Technetium (Tc) has no band gap: it is a metal.

For Tc3Mo, the band gap is zero.

ThTc2 is a metal, with no band gap.

RbTb2CuSe4 is a semiconductor. Its band gap is around 1.62 eV.